Take the band gap of RbCu2VS4 to be about 1.45 eV.

For MnV2O6, $E_g$ = 1.31 eV.

V3N is a metal ($E_g$ = 0 eV).

V3Re7 is a metallic conductor, and has no band gap.